Ti(SnO2)2
Band gap: 1.5 eV

SnC2(SN)2
Band gap: 3.37 eV

Ca2Sn
Band gap: 0.9 eV

AgIn0.95Sn0.05O2
Band gap: 2.05 eV

BaSnS2
Band gap: 2.4 eV

Nb4Sn
Band gap: 0 eV

BaSn3
Band gap: 0 eV

Li2MnSnSe4
Band gap: 2.03 eV

Sn3N4
Band gap: 1.55 eV

La3SnGa5O14
Band gap: 4.6 eV